| Crystal | E_g (eV) |
|---|---|
| Ti6Sn5 | 0 |
| Cs2TiBr6 | 1.8 |
| TiN | 0 |
| Cs2Sn0.25Ti0.75Br6 | 1.81 |